Laboratory data

As measured, Rb2Cd2S3O12 (P213, powder, at 589 nm) is found to have a refractive index of 1.6.